GaNb4Se8
Bandgap: 0.12 eV

Ag8SnSe6
Bandgap: 0.82 eV